Values from experiment

When ZnGeN2 (Pna21) is measured, the highest zone-centre phonon is 785.9 cm⁻¹.
When Ba3.5Fe(CN)3 (P63) is measured, the highest zone-centre phonon is 1553 cm⁻¹.
Researchers measured MoSe2 (P63/mmc, monolayer, 4 K) and found that its highest zone-centre phonon is 355.1 cm⁻¹.
Researchers measured KBrF6 (R-3, powder) and found that its highest zone-centre phonon is 566 cm⁻¹.
When WS2 (P63/mmc, at 300 K, by infrared reflectance, on a pressed pellet) is measured, the highest zone-centre phonon is 438 cm⁻¹.
When MgH2SO5 (C2/c, powder, 295 K) is measured, the highest zone-centre phonon is 3367 cm⁻¹.
Researchers measured NaCoO2 (R-3m, powder, alpha, three-layer hexagonal cell, 300 K) and found that its highest zone-centre phonon is 586.4 cm⁻¹.
When Mn(SbO2)2 (P42/mbc) is measured, the highest zone-centre phonon is 670 cm⁻¹.